The bandgap is 3.18 eV for AgYSiS4, 0 eV for CuY, 2.3 eV for BaY2NiO5 and 2.4 eV for Y6Si2.5S14.